Values from experiment

composition & method & unit cell \\
\hline
Lu6WO12 (R-3, powder) & experiment & a = 9.618 Å, c = 9.145 Å \\
LaFe2Si2 (I4/mmm, powder) & experiment & a = 4.059 Å, c = 10.163 Å \\
Zr0.9985Ti0.0015O2 (P21/c) & experiment & a = 5.149 Å, b = 5.201 Å, c = 5.32 Å \\
Sr3GaAs3 (Pnma, 200 K) & experiment & b = 19.268 Å \\
CeNi0.80Bi2.03 (P4/nmm, 295 K) & experiment & a = 4.54 Å, c = 9.64 Å \\
Fe2NiGa (F-43m, polycrystal, 298 K) & experiment & a = 5.796 Å \\
Na2SrV4O12 (P4/nbm) & experiment & a = 10.634 Å, c = 4.962 Å, 14.77 Å³ per atom \\
CaMgSn (Pnma) & experiment & a = 7.86 Å, b = 4.66 Å, c = 8.74 Å, 26.68 Å³ per atom \\
Ca3Be2P4H10O20 (P21/c) & experiment & 9.96 Å³ per atom \\
CsAgPSe3 (P21/c, 296 K) & experiment & a = 6.807 Å, b = 12.517 Å \\
TiHfInC (P63/mmc) & experiment & a = 3.22 Å \\
Cs0.86Co0.86V1.14F6 (Fd-3m, 298 K) & experiment & a = 10.389 Å \\
HCl (Fmmm) & experiment & a = 5.03 Å, b = 5.35 Å, c = 5.71 Å, 19.21 Å³ per atom \\
CsAlNiF6 (Fd-3m) & experiment & a = 10.06 Å \\
BaTiF5 (I4/m) & experiment & a = 15.091 Å, c = 7.67 Å \\
Dy5Ni2In4 (Pbam) & experiment & c = 3.599 Å \\